| formula | value [A], measured |
|---|---|
| Ce (Fm-3m, 1041 K): Cubic lattice constant a of bcc delta-Ce at 1041 K and zero pressure (fcc gamma-Ce has a = 5.1610 A at room temperature) | 4.11 |
| K (Im-3m, 300 K): Cubic lattice constant of fcc potassium at 11.7 GPa and 300 K, just above the bcc-to-fcc transition, where its atomic volume is 0.448 of that of bcc potassium at ambient pressure | 5.13 |
| Bi2Pt (P31m): Cubic lattice constant of PtBi2 in the pyrite-type Pa-3 structure (four formula units per cell), taken in place of the trigonal P31m structure; the value itself, not a difference | 6.696 |
| LaB6 (Pm-3m, 300 K): Cubic lattice constant under 17.4 GPa of pressure, down from 4.1581 A at ambient pressure | 4.0446 |
| ZrSiO4 (I41/amd): Lu-O bond length around Lu3+ on the eight-coordinated Zr site of synthetic zircon (about 1.4 to 2.5 mol% rare earth), by EXAFS: a single distance, longer than the two Zr-O bonds of pure ZrSiO4 (2.130 and 2.275 A) | 2.33 |
| Cs (Im-3m): Cubic lattice constant of fcc caesium (Cs-II, formed from bcc Cs under pressure) at about 25 kbar and room temperature, just above the bcc-to-fcc transition; not a zero-pressure value | 6.465 |
| Se (P3121, powder): Se-Se distance between adjacent chains in crystalline selenium containing 2.4 at.% sulfur (SSe40); the absolute distance, not a change from pure Se | 3.46 |
| WO3 (P4/ncc, powder, 1200 K): Lattice constant a of WO3 after the change to the P4/nmm phase, at 1200 K, up from 5.2885 A in the P4/ncc phase at 1100 K (the difference includes thermal expansion) | 5.3031 |